## Fe0.7Co0.3Pt (P4/mmm, 22 nm, L1_0 ordered, for Co, 300 K)
Experimental results
ordered moment: 1.47 μB

## NaMnF4 (P21/c, at a low temperature, by neutron diffraction, on a powder, for Mn)
Experimental results
ordered moment: 3.52 μB

## Ho2Ru2O7 (Fd-3m, powder, pyrochlore, for Ru, 20 K)
Experimental results
ordered moment: 1.2 μB

## Cu0.953Zn0.047GeO3 (Pmma, for Cu)
Experimental results
ordered moment: 0.19 μB